Dirhodium phosphide (Rh2P) is metallic, so its band gap is 0 eV. EuNi2P4 has a band gap of 0 eV. It is a metal. Trimolybdenum phosphide (Mo3P) is a metallic conductor, and has no band gap. The conduction band of Ga1.04In0.96P2 lies about 1.9 eV above its valence band.